Na0.75Cu0.25In5S8 exhibits a band gap of approximately 1.85 eV. Consider Cu2HgSnS4, which has a band gap of around 0.9 eV. The conduction band of CuAgZnSnS4 lies about 1.4 eV above its valence band. The band gap of CuFe2Ge2 is 0 eV, as it is metallic.